AlH15N5Cl3 (Pnma) by measurement -> unit cell a = 13.405 Å, b = 10.458 Å, c = 6.74 Å, 9.84 Å³ per atom
Ho2TiAl3 (R-3m, powder, 295 K) by measurement -> unit cell c = 13.475 Å
DyRhIn5 (P4/mmm) by measurement -> unit cell a = 4.591 Å, c = 7.394 Å
Li3P (P63/mmc) by measurement -> unit cell a = 4.264 Å, c = 7.579 Å, 14.92 Å³ per atom
Np3Se5 (Pnma, 100 K) by measurement -> unit cell a = 12.286 Å, b = 8.35 Å, c = 7.758 Å, 24.87 Å³ per atom
C16H28N2O2Zn (C2, 110 K) by measurement -> unit cell a = 21.57 Å, b = 5.671 Å, c = 17.928 Å
Tb2B2C3 (Cmmm) by measurement -> unit cell a = 3.412 Å, b = 13.699 Å, c = 3.669 Å
PrTe2Se (Cmcm) by measurement -> unit cell a = 4.262 Å, b = 25.034 Å, c = 4.272 Å, 28.49 Å³ per atom
YP (Fm-3m) by measurement -> unit cell a = 5.661 Å
GdNiSn4 (C2/m, 297.64 K) by measurement -> unit cell a = 8.74 Å, b = 8.824 Å, c = 14.334 Å
MnCN2 (R-3m, 293 K) by measurement -> unit cell a = 3.358 Å, c = 14.347 Å
Ca2P2O7 (P41) by measurement -> unit cell a = 6.686 Å, c = 24.147 Å, 12.27 Å³ per atom
C12H8Cl2HgN6 (P-1, 298 K) by measurement -> unit cell 12.29 Å³ per atom
CsUP3O11 (P21/c) by measurement -> unit cell 15.26 Å³ per atom
Cu2SO4 (Fddd) by measurement -> unit cell b = 10.86 Å
Sn4H26Br12O15 (P-1, 120 K) by measurement -> unit cell 14.99 Å³ per atom